- CoTe1.77 (P-3m1, in the basal plane, 295 K): resistivity (experimental) 205 μΩ cm
- Co2MnGe (Fm-3m, L21 Heusler, 295 K): resistivity (experimental) 48 μΩ cm
- Na2MgPb (P63/mmc, 300 K): resistivity (experimental) 390 μΩ cm
- Yb(Ni2P)2 (P42/mnm, along c, 300 K): resistivity (experimental) 60 μΩ cm
- YPd2Sn (Fm-3m, polycrystal, 300 K): resistivity (experimental) 70.45 μΩ cm
- LaCoAsO (P4/nmm, polycrystal, 60% dense, 300 K): resistivity (experimental) 230 μΩ cm
- Sr2Re3O9 (Im-3, KSbO3-type cubic, 300 K): resistivity (experimental) 81 μΩ cm
- Yb3In3Ge2Au (P-62m, along c, 300 K): resistivity (experimental) 39.6 μΩ cm
- MgB2 (P6/mmm, polycrystal, 300 K): resistivity (experimental) 9.6 μΩ cm
- Cr3Se4 (C2/m, polycrystal, 300 K): resistivity (experimental) 1100 μΩ cm
- LaFeAsO (P4/nmm, 300 K): resistivity (experimental) 6600 μΩ cm
- Co3(SnS)2 (R-3m, in the basal plane, 295 K): resistivity (experimental) 337 μΩ cm
- V2GeC (P63/mmc, 295 K): resistivity (experimental) 21 μΩ cm
- LaFePO (P4/nmm, along c, 300 K): resistivity (experimental) 4000 μΩ cm
- La(PRu)2 (I4/mmm, in the basal plane, 300 K): resistivity (experimental) 110 μΩ cm
- NiGe (Pnma, film, 73 nm, 295 K): resistivity (experimental) 13.5 μΩ cm
- YGa2 (P6/mmm, film, 295 K): resistivity (experimental) 48 μΩ cm
- NdNiO3 (Pnma, 300 K): resistivity (experimental) 1300 μΩ cm
- UAsS (P4/nmm, 295 K): resistivity (experimental) 314 μΩ cm
- ZrAs (P63/mmc, powder, 300 K): resistivity (experimental) 393 μΩ cm
- Cu2.79P (P63cm, 295 K): resistivity (experimental) 100 μΩ cm
- CeNiAsO (P4/nmm, polycrystal, 300 K): resistivity (experimental) 390 μΩ cm
- Os (P63/mmc, polycrystal, 273 K): resistivity (experimental) 8.1 μΩ cm
- Eu2Ga3Ir (P63/mmc, 300 K): resistivity (experimental) 150 μΩ cm